The conduction band of CsAgCdS₂ lies around 2.42 eV above its valence band. For IrS₂, the energy gap is about 0.9 eV. KZrCuS₃ possesses an energy gap of 1.4 eV. WS₂ exhibits an energy gap of about 1.35 eV. It takes 1.06 eV to lift an electron across the energy gap of CuSbPbS1.5Se1.5. SrS is known to have an energy gap of 4.1 eV.